Mo (Im-3m): Slope da/dx of the cubic lattice constant of Mo with the atomic fraction x of Nb replacing Mo, at the pure-Mo end (positive means expansion); linear term of the quadratic fit a = 3.1460 + 0.1192x + 0.0373x^2 A to X-ray data on alloys with 0, 25, 50, 75 and 100 at.% Nb | experimental | value 0.1192 A per unit atomic fraction of Nb